Band gap
- AgTlSe2: 0.72 eV
- FeAgO2: 1.82 eV
- EuAgSeF: 2.11 eV
- Sr3Sc2Ag2Se2O5: 2.4 eV